MgPtSi is a metal (Eg = 0 eV).

The energy gap of CeCo2Si2 is 0 eV, as it is metallic.

Ta5Si3 is metallic, so its energy gap is 0 eV.

The energy gap of Gd2SiO5 is 5.95 eV.

The valence and conduction bands of SiB3 are separated by 2.0 eV.

Take the energy gap of Si0.068Ge0.916Sn0.016 to be 0.71 eV.